- Ni2P (P-62m, polycrystal): Greatest P content (greatest Ni deficiency) that Ni2P holds at 550 °C in equilibrium with Ni5P4, against 33.3 at.% P when stoichiometric; the measurement does not tell Ni vacancies from P antisites: value (measured) 33.5 at.% P